compound, source, value [J/g]
"In (I4/mmm, polycrystal): Enthalpy of fusion (heat absorbed on melting, positive, per gram of alloy) of the In-rich tetragonal solid solution with 5 wt% Sn (4.8 at.% Sn); an absolute value, not a change from pure In and not a mixing enthalpy", measured, 27.3
"LiMn2O4 (Fd-3m, powder, cubic to tetragonal spinel transition): latent heat magnitude on cooling, cubic Fd-3m to low-temperature tetragonal, peak at 8.2 C", measured, 6
"BaTiO3 (P4mm, polycrystal): Enthalpy absorbed on heating through the ferroelectric tetragonal to paraelectric cubic transition (peak at 384.3 K) with 25% of Ba replaced by Ca", measured, 0.26
"VO2 (P21/c, powder, monoclinic M1 to rutile R): M1 to R transition enthalpy per gram, earlier literature value", measured, 52.45